Y3Ru4Ge13 is a metal, with no bandgap.

YRuB2 has no bandgap: it is a metal.

It takes 0.1 eV to lift an electron across the bandgap of CeRu4As12.

NbRuB is a metal (E_g = 0 eV).

CeRu4P12 is characterized by a bandgap of 0.08 eV.

Mo4Ru2Se8 exhibits a bandgap of 1.3 eV.

For URu2Si2, the bandgap is zero.

RuS1.90 has a bandgap of approximately 1.25 eV.

RuTi is a metal, with no bandgap.

URuGa is a metal (E_g = 0 eV).